Table 3. Band gap of some solids
Material	$E_g$ (eV)
CoSbS	0.69
Y₄Si₃S₁₂	2.5
TaSSe	0
RuS₂	1.3
Na₂ZnSnS₄	3.1
In₂FeS₄	1.38
Cu2Sn0.5Si0.5S3	1.4
ZrSSe	1.46
Cu0.645Ga0.615Ge0.38S2	2.28
ZnYb₂S₄	2.5